K4Nb6O17's band gap is about 3.3 eV.

The valence and conduction bands of Ga(IO3)3 are separated by 3.94 eV.

Another example is BaNbO2N, with a band gap of about 1.7 eV.

Lu0.5Er0.5VO4 is a wide-gap material whose band gap is 3.68 eV.

Sr2ZnMoO6 is a semiconductor. Its band gap is about 2.7 eV.

The band gap of NdCoAsO is 0 eV, as it is metallic.

CsBa2Nb3O10 is known to have a band gap of 3.25 eV.

With a band gap of 2.93 eV, Ba2TeO is a semiconductor.

Ag2CrO4 is a semiconductor with a band gap of about 1.8 eV.

Yb2O3 (E_g = 4.9 eV) is a wide-gap material.